Rhodium ditelluride (RhTe₂) is metallic, so its band gap is 0 eV.

Going from bismuth tellurium bromide (BiTeBr) to CsAgTeS₃, the band gap rises from 0.62 eV to 2.4 eV.

AgTe₄Au is metallic, so its band gap is 0 eV.

Aluminium telluride (Al₂Te₃) is a semiconductor whose band gap is about 2.5 eV.

The valence and conduction bands of ditellurium bromide are separated by around 0.6 eV.

Consider cadmium tellurite (CdTeO₃), which has a band gap of approximately 3.9 eV.

The accepted value for the band gap of tetraindium tritelluride is around 0.48 eV.

Consider AgTe, which has a band gap of approximately 0.73 eV.

Tantalum tetratelluride (TaTe₄) is a metallic conductor, and has no band gap.